Cu2I2Se6 possesses a forbidden gap of 1.95 eV.

Tl2SnSe3 is a semiconductor whose forbidden gap is 1.3 eV.

Cd0.37Zn0.63Se has a forbidden gap of approximately 2.23 eV.

For Cu2GeS1.8Se1.2, the forbidden gap is around 1.43 eV.

Ba3In2Cu2Se2O5 is known to have a forbidden gap of around 1.32 eV.

GeS0.15Se0.85 and Cs2CdGe3Se8 have forbidden gaps of 1.21 and 2.49 eV, respectively.

CdIn2Se4 (α) is characterized by a forbidden gap of 1.51 eV.

The accepted value for the forbidden gap of Sr2InO3CuSe is around 1.88 eV.

The conduction band of K2HgSnSe4 lies 2.01 eV above its valence band.